Table 8. Bandgap of some solids
Material	Eg (eV)
Gd₂InSbO₇	2.9
In₂Se₃ (R3m)	1.35